The band gap in ScPO4 amounts to 7.2 eV.

Pd5P2 is a metallic conductor, and has no band gap.